(Al0.17Ga0.83)2O3 is known to have a band gap of 4.98 eV.

GaCuO2 (Pna21) ($E_g$ = 1.47 eV) is a semiconductor.